Measured properties

In the laboratory, Ba2CoWO6 (Fm-3m, 1.6 K) shows a saturation moment per atom of 0.21 μB.

According to lab measurements, CoMnGa2 (Fm-3m, 5 K) has a saturation moment per atom of 0.34 μB.